Measured properties

- AlCr4CuS8 (F-43m, powder): Slope of the antiferromagnetic ordering (Neel) temperature of CuAlCr4S8 with hydrostatic pressure (not biaxial strain), from ambient pressure, where it is 20 K, up to 600 MPa. Positive means the ordering temperature rises under compression: value (experimental) 0.53 K/kbar
- MnNiGe (Pnma, polycrystal): Slope with hydrostatic pressure of the martensitic transition temperature between orthorhombic (TiNiSi-type) and hexagonal (Ni2In-type) MnNiGe quenched from 1100 °C (371 K at ambient pressure); negative means that compression lowers it, destabilising the orthorhombic phase: value (experimental) -7.1 K/kbar
- YB6 (Pm-3m): Approximate slope dTc/dp of the superconducting transition temperature with pressure between about 90 and 112 kbar (negative means Tc falls under compression): value (experimental) -0.015 K/kbar